HfB2 has no forbidden gap: it is a metal.

UB4 is a metallic conductor, and has no forbidden gap.

It takes 1.8 eV to lift an electron across the forbidden gap of Cs3BAs2.

ThPd2B2C has no forbidden gap: it is a metal.

Cu3Au has a forbidden gap of 0 eV. It is a metal.

The forbidden gap of BeAu is 0 eV, as it is metallic.